How wide is the energy gap in SbF₃? It's 4.3 eV.

The energy gap is 0.82 eV in TlSbSe₂, against 0.56 eV in ZnSb.

PbSb is a metal ($E_g$ = 0 eV).